Some typical values of the band gap are 0 eV for yttrium monoselenide (YSe), 1.74 eV for Cu₂EuGeSe₄, 2.61 eV for Cu1.1Al0.9Se1.9, 2.58 eV for YCuOSe, 0.84 eV for KBiSe₂ (alloy), 2.48 eV for NaInS0.5Se1.5, 1.05 eV for CuCd₂InSe₄, 0.94 eV for AgInSnSe₄, 0.29 eV for Pb₇Bi₄Se₁₃ and 1.13 eV for hafnium diselenide (HfSe₂).